LaIn4Au2
Band gap: 0 eV

CsAu
Band gap: 2.5 eV

LaAuSb2
Band gap: 0 eV

CuAuSe4
Band gap: 0.52 eV

NdAl4Ge2Au
Band gap: 0 eV

LiAlB14
Band gap: 1.82 eV